The band gap is 4.1 eV in CsPb2Cl3.57Br1.43, against 0.46 eV in PbGd₂Te₄.

Pb₃Ca is metallic, so its band gap is 0 eV.

The conduction band of PbBi₄Te₇ lies approximately 0.2 eV above its valence band.

Pb₂V₂Se₂O₁₁ (Eg = 2.39 eV) is a semiconductor.

Pb₃Y is metallic, so its band gap is 0 eV.